NaRhO2 has a 1.8 eV band gap.

LuRh2 has a band gap of 0 eV. It is a metal.

Rh2S3's band gap is about 0.8 eV.

The band gap of CrAsRh is 0 eV, as it is metallic.

For BiRhO3, $E_g$ = 1.3 eV.

The band gap of URh2Ge2 is 0 eV, as it is metallic.

Cr3Rh has a band gap of 0 eV. It is a metal.

B2LaRh3 is a metal, with no band gap.

What is the band gap of CeRhSi3? It has none, as it is a metal.

LaRh3Si2 has a band gap of 0 eV. It is a metal.